composition & method & unit cell \\
\hline
FeH6C6S2N2Cl2 (C2/c) & experiment & 12.97 Å³ per atom \\